Values from experiment

compound & method & value [cm-1] \\
\hline
La4Ti3O12 (R-3, powder, 20 K): Energy of the O2- to Mn4+ charge-transfer band peak (an electron lifted from the oxygen valence band to Mn), tentatively assigned to Mn on the strongly distorted, non-centrosymmetric Ti(2) site of La4Ti3O12, with 0.067% of Ti replaced by Mn, at 20 K & experiment & 26734 \\
GaP (F-43m, 20 K): Frequency of the local vibrational mode of dilute 10B in GaP, lying above the host's phonon bands, at 20 K & experiment & 593.6 \\
ZnCu2GeSe4 (I-42m, film): Raman frequency of the main selenide-like mode of Cu2ZnGeSe4 with 27% of the Se replaced by S (the strongest line there; it fades and vanishes as the S fraction rises towards 50%) & experiment & 206 \\
HfN (Fm-3m): Position of the lower (transverse) zone-boundary acoustic Raman band at 0 GPa: the reference for a series that rises to 149 cm-1 at 32 GPa & experiment & 125 \\